| Crystal | Eg (eV) |
|---|---|
| PuPd₃ | 0 |
| Nb₂PdS₅ | 0 |
| YPd₂Si₂ | 0 |
| UPd₂Ga | 0 |
| SrPd₂As₂ | 0 |
| PdSe₂ | 0.4 |
| Te₂Pd | 0 |
| SrPdGe₃ | 0 |
| PdTl₂ | 0 |
| SrPd₂P₂ | 0 |